Reported measurements

[lab-measured] LaRuSiH (P4/nmm): unit cell = a = 4.202 Å, c = 7.721 Å
[lab-measured] KAl2P2H8O12F (Pba2): unit cell = a = 9.337 Å, b = 9.74 Å, c = 5.522 Å, 9.66 Å³ per atom
[lab-measured] V2As0.5S0.5C (P63/mmc, 293 K): unit cell = a = 3.118 Å, c = 11.173 Å
[lab-measured] Bi12PbO20 (I23, 293 K): unit cell = a = 10.292 Å, 16.52 Å³ per atom
[lab-measured] TmPO4 (I41/amd): unit cell = a = 6.829 Å, c = 5.98 Å
[lab-measured] Al9Fe2Si4HO24 (C2/m): unit cell = 9.09 Å³ per atom
[lab-measured] CaMn7O12 (R-3, 293 K): unit cell = a = 10.458 Å, c = 6.342 Å, 10.01 Å³ per atom
[lab-measured] BaAsAu (P63/mmc): unit cell = a = 4.535 Å, c = 9.027 Å
[lab-measured] CsNdTe2 (R-3m): unit cell = a = 4.614 Å, c = 26.539 Å, 40.78 Å³ per atom
[lab-measured] C16H12O (P21/c, 293 K): unit cell = a = 8.319 Å, b = 16.294 Å, c = 9.718 Å
[lab-measured] LaCuS0.75Se0.25O (P4/nmm): unit cell = a = 4.016 Å, c = 8.587 Å
[lab-measured] C12H12N3O7V (P21/m, 150 K): unit cell = a = 8.185 Å, b = 6.544 Å, c = 13.867 Å
[lab-measured] Na3Fe2Mo5O16 (P-3m1): unit cell = a = 5.737 Å, c = 22.038 Å, 12.08 Å³ per atom
[lab-measured] GdCdPd (P-62m): unit cell = a = 7.582 Å, c = 3.918 Å, 21.67 Å³ per atom
[lab-measured] C10H8Br2CdN2 (Cmmm, 293 K): unit cell = a = 11.787 Å, b = 12.554 Å, c = 3.924 Å, 12.62 Å³ per atom
[lab-measured] La2TiO5 (Pnma): unit cell = a = 10.97 Å, b = 3.93 Å, c = 11.37 Å, 15.32 Å³ per atom